For Cu2ZnSn0.1Ge0.9S4, the gap is 2.2 eV. The gap of BaHgSnSe4 is about 1.98 eV.